Another example is SnP2S6, with a band gap of 2.3 eV.

ErMo6S8 is a metal ($E_g$ = 0 eV).

The band gap of SnS1.2Se0.8 is about 1.71 eV.

Na2Ga2SiS6 is a wide-gap material with a band gap of approximately 3.93 eV.